PrFeO3's band gap is about 1.99 eV. Gd2Ti2O7 (Eg = 3.5 eV) is a wide-gap material. For SnO, Eg = 0.7 eV. How wide is the band gap in BiOCl? It's 3.22 eV. Another example is Gd4Ti(SeO)4, with a band gap of 0.38 eV. NaSc(SeO3)2 exhibits a band gap of approximately 5.5 eV.